Experimental results

Task: give the experimental result for Na3PS4 (P-421c, powder, 303 to 473 K).
Answer: linear thermal expansion coefficient 33.3 10⁻⁶/K

Task: give the experimental result for SrWO4 (I41/a, in the basal plane, 303.15 to 773.15 K).
Answer: linear thermal expansion coefficient 8.61 10⁻⁶/K

Q: What linear thermal expansion coefficient has been measured for ScF3 (Pm-3m, powder, cubic, 325 to 675 K)?
A: -3.88 10⁻⁶/K.

Q: What linear thermal expansion coefficient has been measured for HgCl (I4/mmm, in the basal plane, 300 to 450 K)?
A: 68.6 10⁻⁶/K.

Task: give the experimental result for NiH2SO5 (C2/c, along c, 293 K).
Answer: linear thermal expansion coefficient 30.4 10⁻⁶/K

Q: What linear thermal expansion coefficient has been measured for Cu2Cl2O (Fddd, powder, along a, 273 K)?
A: 50.6 10⁻⁶/K.

Task: give the experimental result for Zr2Co0.889Ni0.111 (I4/mcm, along c, 303 to 573 K).
Answer: linear thermal expansion coefficient -14 10⁻⁶/K

Task: give the experimental result for Pt (Fm-3m, at 273 K, by interferometric dilatometry).
Answer: linear thermal expansion coefficient 8.86 10⁻⁶/K

Q: What linear thermal expansion coefficient has been measured for FeS2 (Pa-3, powder, 298 to 773 K)?
A: 12.5 10⁻⁶/K.

Q: What linear thermal expansion coefficient has been measured for Nb3Sn (Pm-3n, 298 to 973 K)?
A: 9.8 10⁻⁶/K.

Q: What linear thermal expansion coefficient has been measured for Be3Al2(SiO3)6 (P6/mcc, 300 K)?
A: 0.7 10⁻⁶/K.

Q: What linear thermal expansion coefficient has been measured for MgO (Fm-3m, 300 K)?
A: 10.5 10⁻⁶/K.

Task: give the experimental result for Ni (Fm-3m, 293 K).
Answer: linear thermal expansion coefficient 12.6 10⁻⁶/K

Task: give the experimental result for LiI (Fm-3m, 295 K).
Answer: linear thermal expansion coefficient 59 10⁻⁶/K

Task: give the experimental result for CuCl (F-43m, 300 K).
Answer: linear thermal expansion coefficient 12.1 10⁻⁶/K

Q: What linear thermal expansion coefficient has been measured for Bi2TeO6 (Cmce, powder, 295 to 873 K)?
A: 7.33 10⁻⁶/K.